Laboratory data

In the laboratory, H6C5N2O4 (P-1, 293 K) shows a unit cell of 9.88 Å³ per atom.
In the laboratory, ZrMo2O8 (Pmn21) shows a unit cell of a = 5.88 Å, b = 7.316 Å, c = 9.139 Å, 17.87 Å³ per atom.
According to lab measurements, YbMn6Ge6 (P6/mmm, powder, 300 K) has a unit cell of a = 5.199 Å, c = 8.112 Å.
According to lab measurements, AgSb2F12 (P-1) has a unit cell of a = 5.224 Å, b = 5.467 Å, c = 8.779 Å.
In the laboratory, CuC5O6N3H5 (C2/c, 293 K) shows a unit cell of 10.86 Å³ per atom.
According to lab measurements, H6C5O2F6 (P1, 173 K) has a unit cell of 9.68 Å³ per atom.
In the laboratory, C7H5CuN5O3 (P-1, 293 K) shows a unit cell of 11.12 Å³ per atom.
According to lab measurements, AmBr3 (Cmcm, powder) has a unit cell of b = 12.661 Å.
In the laboratory, V2P0.4S0.6C (P63/mmc, 293 K) shows a unit cell of a = 3.108 Å, c = 10.792 Å.
According to lab measurements, Fe2N (Pbcn) has a unit cell of a = 4.437 Å, b = 5.541 Å, c = 4.843 Å.
In the laboratory, Ba3Nb2NiO9 (P-3m1, powder) shows a unit cell of a = 5.751 Å.
According to lab measurements, PdTe (P63/mmc, powder) has a unit cell of a = 4.152 Å, c = 5.672 Å.
In the laboratory, Os0.5Ru0.5 (P63/mmc) shows a unit cell of a = 2.722 Å, c = 4.306 Å.
In the laboratory, ZrO2 (Fm-3m) shows a unit cell of a = 5.143 Å, 11.34 Å³ per atom.
In the laboratory, Sn0.97Co0.03O2 (P42/mnm, nanostructure) shows a unit cell of a = 4.759 Å, c = 3.206 Å.
In the laboratory, Ca(FeSb3)4 (Im-3, powder, 3 K) shows a unit cell of a = 9.14 Å.
In the laboratory, CsPH2O2 (Pnma, 298 K) shows a unit cell of a = 8.378 Å, b = 6.627 Å, c = 7.917 Å, 18.31 Å³ per atom.
In the laboratory, C5H5Br2N (Pca21, 297 K) shows a unit cell of a = 14.273 Å, b = 4.601 Å, c = 10.753 Å.
According to lab measurements, Y0.7Lu0.3MnO3 (P63cm) has a unit cell of a = 6.103 Å, c = 11.403 Å.
In the laboratory, SrTi0.334Fe0.333Ta0.333O3 (Pnma, cation-disordered orthorhombic perovskite (Pbnm), Pbnm setting) shows a unit cell of a = 5.606 Å, b = 5.58 Å, c = 7.889 Å.
According to lab measurements, Fe4Ni (Im-3m) has a unit cell of a = 2.867 Å.
According to lab measurements, Cu0.2In0.8Cr2Se4 (Fd-3m) has a unit cell of a = 10.716 Å.
According to lab measurements, PrMg (Pm-3m) has a unit cell of a = 3.88 Å, 29.21 Å³ per atom.
According to lab measurements, C6H8N2O2 (P21/c, 173 K) has a unit cell of a = 3.997 Å, b = 8.918 Å, c = 8.925 Å.